[lab-measured] TiC0.5N0.5 (Fm-3m, 298 K): unit cell = a = 4.283 Å
[lab-measured] C23H27Si (P-1, 123 K): unit cell = 9.48 Å³ per atom
[lab-measured] Pd (Fm-3m, film): unit cell = a = 3.892 Å
[lab-measured] Mg0.9679Cd0.0321O (Fm-3m): unit cell = a = 4.239 Å
[lab-measured] VCdBiO5 (Pna21): unit cell = a = 14.276 Å, b = 5.505 Å, c = 11.699 Å, 14.37 Å³ per atom
[lab-measured] Mo6PbI14 (Pn-3): unit cell = a = 14.429 Å, 35.76 Å³ per atom
[lab-measured] Er2Si2O7 (P21/c, powder, monoclinic D-type, P21/b setting, 10 K): unit cell = a = 4.693 Å, b = 5.559 Å, c = 10.794 Å
[lab-measured] Tl3SbS3 (R3m): unit cell = a = 9.519 Å, c = 7.364 Å